MnGa2S4
Bandgap: 3.47 eV

Cu2MnSnSe4
Bandgap: 0.88 eV

UMn2Ge2
Bandgap: 0 eV

Mn5SiB2
Bandgap: 0 eV

DyMn2O5
Bandgap: 1.78 eV

Mn3Ge
Bandgap: 0 eV